K₂Hg₃Ge₂S₈ is characterized by a bandgap of 2.7 eV.

SrCdGeS₄ has a bandgap of 2.6 eV.

It takes 4.07 eV to lift an electron across the bandgap of Li₂ZnGeS₄.

With a bandgap of 1.6 eV, cesium triiodogermanate (CsGeI₃) is a semiconductor.

Eg(Cu0.675Ga0.62Ge0.365S2) = 2.24 eV.

Consider Sr0.25Pb1.75GeSe4, which has a bandgap of 1.45 eV.